NbAgSe2O7
Band gap: 3.12 eV

Nb3Bi
Band gap: 0 eV

Nb0.78Ta0.22CuO3
Band gap: 1.97 eV

ScNb(PbO3)2
Band gap: 3.2 eV

NbB2
Band gap: 0 eV

Tl3NbS4
Band gap: 2.58 eV

Nb3Sb
Band gap: 0 eV

Nb3Cl8
Band gap: 1.12 eV

Nb3Pb
Band gap: 0 eV

K7NbAs4
Band gap: 1.8 eV